Sr₂InSbO₆
Gap: 4.2 eV

ferrous orthotitanate
Gap: 2.12 eV

gadolinium ferrite
Gap: 2.21 eV

tristrontium aluminate (Sr₃Al₂O₆)
Gap: 6.3 eV